It takes 2.31 eV to lift an electron across the energy gap of AsI3(S8)3.

The energy gap in plutonium monosulfide amounts to approximately 0.24 eV.

Cu0.645Ga0.615Ge0.38S2 has a 2.28 eV energy gap.

Cu2SrSiS4's energy gap is about 3.04 eV.

How wide is the energy gap in SrNdCuS3? It's 1.94 eV.

For indium monosulfide (InS), the energy gap is 1.9 eV.

It takes 1.65 eV to lift an electron across the energy gap of germanium monosulfide (GeS).

It takes about 3.86 eV to lift an electron across the energy gap of silver(I) sulfate (Ag2SO4).

Nonacobalt octasulfide (Co9S8) is a metal, with no energy gap.

What is the energy gap of cadmium chromium sulfide (CdCr2S4)? It is 1.6 eV.